LuNiBC has a bandgap of 0 eV. It is a metal. LuSi has a bandgap of 0 eV. It is a metal. Lu3Ga5O12 exhibits a bandgap of 5.53 eV. LuN possesses a bandgap of about 1.6 eV.